Experimental results

| composition | unit cell, experimental |
|---|---|
| Li7Br3O2 (I4/mmm) | a = 4.035 Å, c = 21.61 Å, 14.66 Å³ per atom |
| Ba2HgS5 (Pnma, 293 K) | a = 12.19 Å, b = 8.677 Å, c = 8.371 Å, 27.67 Å³ per atom |
| CeB2Rh2C (I4/mmm) | a = 3.843 Å, c = 10.176 Å |
| SmBi2O4Cl (P4/mmm) | a = 3.887 Å, c = 8.95 Å |
| DyTaO4 (P2/c) | 12.36 Å³ per atom |
| Al2.776Ni5.149Hf0.072 (Cmmm) | a = 6.727 Å, b = 7.475 Å |
| Gd2NiAl4Ge2 (I4/mmm, polycrystal) | a = 4.152 Å |
| Nb0.5V0.5B2 (P6/mmm) | a = 3.03 Å, c = 3.2 Å |